UPdSn
Bandgap: 0 eV

UCoGe
Bandgap: 0 eV

URh2Ge2
Bandgap: 0 eV

UGe3
Bandgap: 0 eV

UAu2In
Bandgap: 0 eV

UB12
Bandgap: 0 eV

UAl3Ni2
Bandgap: 0 eV

V3Si
Bandgap: 0 eV

RhV3
Bandgap: 0 eV

Na2CaV4O12
Bandgap: 2.92 eV